LaMg3 is metallic, so its forbidden gap is 0 eV.

LiLaSiS4 ($E_g$ = 3.71 eV) is a wide-gap material.

Lanthanum orthoniobate has a forbidden gap of approximately 4.35 eV.

Consider lanthanum manganite (LaMnO3), which has a forbidden gap of 1.1 eV.

The forbidden gap of Ir3La is 0 eV, as it is metallic.

What is the forbidden gap of La2Rh3Si5? It has none, as it is a metal.